La4Ti3O12 exhibits a band gap of around 3.9 eV. The band gap of RbPb2Nb3O10 is 2.6 eV. CuNb3O8 is a semiconductor. Its band gap is around 1.3 eV. Take the band gap of GdBi2ClO4 to be 2.34 eV. The conduction band of Zn2InGaO5 lies 3.23 eV above its valence band. How wide is the band gap in bismuth iron chromium oxide (Bi2FeCrO6)? It's 1.5 eV.